Bi (R-3m, 295 K): Change in the hexagonal lattice constant c of Bi per atomic percent of Sb replacing Bi, at room temperature, from a linear fit starting at 11.863 A for pure Bi (negative means c shrinks) by measurement -> value -51.66 1e-4 A per at.% Sb